The band gap of magnesium nickel hydride is 1.68 eV.

The accepted value for the band gap of NH4H2PO4 is approximately 6.8 eV.

Benzene (C6H6) has a wider band gap (8.0 eV) than Na2HC3N3O3 (5.06 eV).

C24H56BiI9N4 has a 1.58 eV band gap.

The band gap of palladium monohydride is 0 eV, as it is metallic.